The valence and conduction bands of Sr2Ti0.6Mn0.4O4 are separated by about 1.8 eV. With a band gap of approximately 0.3 eV, Pr0.5Sr0.5MnO3 is a narrow-gap material. LaOMnAs has a 1.07 eV band gap. For MnGa₂S₄, the band gap is 3.47 eV. Mn₂B is a metal, with no band gap. The band gap in Sr₂MnGe₂OS₆ amounts to approximately 3.2 eV. MnGa₄ has a band gap of 0 eV. It is a metal. With a band gap of approximately 1.75 eV, Cd0.89Mn0.11Te is a semiconductor. Ba₂Mn₂Sb₂O is a semiconductor whose band gap is 0.59 eV. Ba2MnO2Ag1.86Se2 is a semiconductor. Its band gap is 1.18 eV.